Values from experiment

When BaCr2As2 (I4/mmm, ThCr2Si2-type tetragonal) is measured, the unit cell is c = 13.63 Å.
When ZrNi (Cmcm, powder, orthorhombic Cmcm, 300 K) is measured, the unit cell is a = 3.26 Å, b = 9.97 Å, c = 4.1 Å.
When La2MgRhO6 (P21/c, powder) is measured, the unit cell is a = 5.58 Å.
When HgH4C4(NBr)2 (C2/c) is measured, the unit cell is a = 10.18 Å, b = 13.65 Å, c = 7.44 Å.
When ZrTl2S3 (P21/m) is measured, the unit cell is a = 7.92 Å, b = 3.77 Å, c = 10.28 Å.
Researchers measured CdSe2O5 (C2/c) and found that its unit cell is a = 8.02 Å, b = 11.32 Å, c = 6.02 Å.
When Mn2SiP4O14 (C2/c) is measured, the unit cell is 12.3 Å³ per atom.
When LaMnO3 (Pnma, powder, 295 K) is measured, the unit cell is a = 5.75 Å.
Researchers measured Mg2V2O7 (P-1) and found that its unit cell is 12.1 Å³ per atom.
When TaH5C3NCl5 (Pna21, 293 K) is measured, the unit cell is a = 13.62 Å, b = 10.13 Å, c = 7.96 Å, 18.3 Å³ per atom.
When CdTe0.9Se0.1 (F-43m, 298 K) is measured, the unit cell is a = 6.44 Å.
Researchers measured BaHgS2 (Pmc21, 296 K) and found that its unit cell is a = 4.22 Å, b = 14.41 Å, c = 7.33 Å, 27.9 Å³ per atom.
Researchers measured ZrNiSi (Pnma) and found that its unit cell is a = 6.47 Å, b = 3.81 Å, c = 7.26 Å.
Researchers measured DyPdBi (F-43m, powder, half-Heusler, MgAgAs-type (C1b)) and found that its unit cell is a = 6.63 Å.
When Ag9PbSb9S19 (Fm-3m, 298 K) is measured, the unit cell is a = 5.67 Å.
When K2Al2Sb2O7 (P-3m1, 293 K) is measured, the unit cell is a = 5.63 Å, c = 8.04 Å, 17.0 Å³ per atom.
When La3Ni2O7 (Cmcm, powder, 295 K) is measured, the unit cell is a = 20.52 Å, b = 5.45 Å, c = 5.4 Å.
When NiFe2O4 (Fd-3m, nanostructure) is measured, the unit cell is a = 8.3 Å.
Researchers measured CoGe (P213, powder, cubic B20 (FeSi type)) and found that its unit cell is a = 4.64 Å.
Researchers measured LaCuSeO (P4/nmm) and found that its unit cell is a = 4.07 Å, c = 8.81 Å.
When Ti2AlC0.85 (P63/mmc) is measured, the unit cell is a = 3.06 Å, c = 13.66 Å.
When K (Im-3m, 66 K) is measured, the unit cell is a = 5.24 Å, 71.8 Å³ per atom.
Researchers measured TmRh4B4 (I41/acd) and found that its unit cell is a = 7.41 Å, c = 14.87 Å.
Researchers measured Sc1.94Cr0.06W3O12 (Pbcn) and found that its unit cell is a = 13.31 Å, b = 9.57 Å.